| Compound | Band-gap energy (eV) |
|---|---|
| Hg₂Cl₂ | 3.5 |
| potassium tetrachloropalladate(II) | 1.83 |